Reported measurements

Measurements on Pd3Fe (Fm-3m, atomically disordered fcc) yield a bulk modulus of 176.8 GPa.

Measurements on Sm2Sn2O7 (Fd-3m, polycrystal) yield a bulk modulus of 194 GPa.

Measurements on TaV2 (Fd-3m) yield a bulk modulus of 194 GPa.

Measurements on LaCrO3 (Pnma, powder) yield a bulk modulus of 188 GPa.

Measurements on LaNi5 (P6/mmm) yield a bulk modulus of 137.4 GPa.

Measurements on EuB6 (Pm-3m) yield a bulk modulus of 141 GPa.

By experiment, one obtains for Fe(IO3)3 (P63, powder) a bulk modulus of 55 GPa.

Measurements on InAs (F-43m) yield a bulk modulus of 57.9 GPa.

By experiment, one obtains for MgAl2O4 (Fd-3m, powder, normal spinel) a bulk modulus of 191 GPa.

By experiment, one obtains for Mg3FeO4 (Fm-3m) a bulk modulus of 162 GPa.

By experiment, one obtains for CaIrO3 (Cmcm) a bulk modulus of 181 GPa.

Measurements on AgGaS2 (I-42d, give or take 8, by high-pressure x-ray diffraction) yield a bulk modulus of 60 GPa.

By experiment, one obtains for Cu2O (Pn-3m, cuprite, simple cubic) a bulk modulus of 112 GPa.

By experiment, one obtains for AgGaTe2 (I-42d, powder) a bulk modulus of 41.21 GPa.

By experiment, one obtains for RbCl (Fm-3m) a bulk modulus of 16.2 GPa.

Measurements on Mg(BH4)2 (P42nm, powder) yield a bulk modulus of 28.5 GPa.

Measurements on NpAs (Fm-3m, 295 K) yield a bulk modulus of 75.3 GPa.

By experiment, one obtains for LaMn0.7Ga0.3O3 (Pnma, orthorhombic perovskite Pbnm O', 300 K) a bulk modulus of 160 GPa.

Measurements on Sb2Te3 (R-3m) yield a bulk modulus of 40 GPa.

By experiment, one obtains for Y2Ti2O7 (Fd-3m) a bulk modulus of 204 GPa.

By experiment, one obtains for BP (F-43m, powder, zinc blende, 300 K) a bulk modulus of 174 GPa.

Measurements on NaAlSi2O6 (C2/c) yield a bulk modulus of 135.5 GPa.

Measurements on Cu2MnHf3S8 (Fd-3m, 298 K) yield a bulk modulus of 55 GPa.

By experiment, one obtains for Ca2.99Mg0.01Fe1.96Al0.04Si3O12 (Ia-3d) a bulk modulus of 154.5 GPa.